Band-gap energy
- EuAuSb: 0 eV
- CuAuSe₄: 0.52 eV
- (K₃I)SmB₁₂(GaS₄)₃: 2.35 eV
- ThB: 0 eV
- Li₂B₄O₇: 10.1 eV
- MoB₂: 0 eV